Reported measurements

As measured, TlS (I4/mcm, thermal gap from intrinsic conductivity normal to the cleavage plane) is found to have a band gap of 0.96 eV.
Sn1.03Te (Fm-3m, powder, cubic rock salt, FTIR diffuse reflectance, 300 K) was studied experimentally, and its band gap equals 0.21 eV.
As measured, CuGaSe2 (I-42d, E0(A) transition, 295 K) is found to have a band gap of 1.69 eV.
As measured, CuInS0.4Se1.6 (I-42d, diffuse reflectance) is found to have a band gap of 0.99 eV.
CsSnI2Br (Pm-3m, optical absorption onset) was studied experimentally, and its band gap equals 1.37 eV.
As measured, InSb (F-43m, film, Temperature-differential FTIR transmission, 4.2 K) is found to have a band gap of 0.24 eV.
As measured, EuS (Fm-3m, powder, NaCl-type (B1), optical absorption, 300 K) is found to have a band gap of 1.72 eV.
As measured, ZnTe (P63mc, nanostructure, micro-photoluminescence of single nanowires at room temperature) is found to have a band gap of 2.3 eV.